Table 4. Band gap of some solids
Material	Eg (eV)
La₂CuSbS₅	2.06
Cs3Bi1.34Sb0.66Br9	2.49
BiSbYO₄Cl	2.35
Tl₇Sb₂	0
K₃Sb (α)	1.1
Ca₂GdSbO₆	4.7
Al0.4Ga0.6Sb	1.16
Ce₃Pt₃Sb₄	0.08
CdSb	0.45
LaAuSb₂	0